Experimental results

- Co (P63/mmc): Size of the apparent moment per Cr atom, antiparallel to the Co moments, inferred from the near-linear fall of the saturation magnetisation of Co-rich Co-Cr alloys with Cr content when that fall is ascribed to the Cr atoms (not a site-resolved moment): value (experimental) 4.25 muB per Cr atom